Values from experiment

Researchers measured CdTe (F-43m) and found that its electron mass is 0.096 m_e. Researchers measured Pb0.9755Eu0.0245Te (Fm-3m, transverse, 4.2 K) and found that its electron mass is 0.031 m_e. Researchers measured GaAs (F-43m, zinc blende) and found that its electron mass is 0.067 m_e. When InAs (F-43m) is measured, the electron mass is 0.026 m_e.